How wide is the band gap in Eu3Ag2Ge2Se8? It's 2.0 eV. EuNiGe3 is metallic, so its band gap is 0 eV. How wide is the band gap in EuZn2Sb2? It's 0.45 eV. EuIr4In2Ge4 is a narrow-gap material. Its band gap is around 0.26 eV.